Eg(Ag₅P(S₂Cl)₂) = 2.71 eV. GaAs0.6P0.4 is characterized by a forbidden gap of approximately 1.91 eV. The forbidden gap of NaSnP is 0.95 eV. BP is a semiconductor whose forbidden gap is 2.0 eV. The forbidden gap of KP₁₅ (1.8 eV) is narrower than that of Li₆PS₅I (3.91 eV). The conduction band of CoP₂ lies 0.34 eV above its valence band. For SmFe₄P₁₂, the forbidden gap is zero. YRu₄P₁₂ is metallic, so its forbidden gap is 0 eV. With a forbidden gap of 2.02 eV, CdP₂ is a semiconductor.